Measured properties

[experimental] K6U2Mo4O21 (P-1): unit cell = 18.02 Å³ per atom
[experimental] Sb0.33Bi0.67SI (Pnma, 300 K): unit cell = a = 8.52 Å, b = 4.151 Å, c = 10.254 Å
[experimental] CaMnSi (P4/nmm, powder): unit cell = a = 4.172 Å, c = 7.121 Å
[experimental] Ce2Si3Ni (P6/mmm): unit cell = a = 4.043 Å
[experimental] Pt3Tl2 (P63/mmc, powder, hexagonal Pt3Tl2 type, 300 K): unit cell = a = 5.637 Å, c = 13.845 Å
[experimental] Sr2Zn2As3 (C2/m): unit cell = a = 16.212 Å, b = 4.275 Å, c = 11.955 Å
[experimental] CePO4 (P21/c): unit cell = b = 7.016 Å
[experimental] C4H9O2NS (P-1, 275 K): unit cell = 8.90 Å³ per atom
[experimental] K2C2O4 (Pbam): unit cell = a = 10.912 Å, b = 6.116 Å, c = 3.44 Å
[experimental] NiTe (P63/mmc, powder): unit cell = a = 3.941 Å, c = 5.363 Å
[experimental] As2Pb2S5 (P21): unit cell = 23.64 Å³ per atom
[experimental] Sr2CuClO2 (P3121): unit cell = a = 4.003 Å, c = 27.679 Å, 21.34 Å³ per atom
[experimental] SmZnSbO (P4/nmm, powder, 293 K): unit cell = c = 9.402 Å
[experimental] BaLa2O4 (Pnma, powder): unit cell = a = 10.668 Å, b = 3.704 Å, c = 12.642 Å
[experimental] OsB2 (P63/mmc, powder): unit cell = a = 2.916 Å, c = 7.376 Å
[experimental] Sr2ZnWO6 (P21/c, powder): unit cell = a = 5.63 Å, b = 5.606 Å
[experimental] Na2PdN4O8 (Pna21): unit cell = a = 15.431 Å, b = 4.606 Å, c = 11.208 Å, 13.28 Å³ per atom
[experimental] CeNi2Si2 (I4/mmm, polycrystal): unit cell = a = 4.036 Å, c = 9.576 Å
[experimental] Pr2Be2GeO7 (P-421m): unit cell = a = 7.611 Å, c = 4.919 Å, 11.87 Å³ per atom
[experimental] Ba2ZnWO6 (Fm-3m, powder): unit cell = a = 8.118 Å
[experimental] BaAgAs (P63/mmc, powder): unit cell = a = 4.607 Å, c = 8.915 Å
[experimental] LiCrP2O7 (P21, 295 K): unit cell = 11.33 Å³ per atom
[experimental] CP3N4Cl7 (P21/c, 150 K): unit cell = 21.74 Å³ per atom
[experimental] Ti3Ni3O (Fd-3m): unit cell = a = 11.18 Å, 12.48 Å³ per atom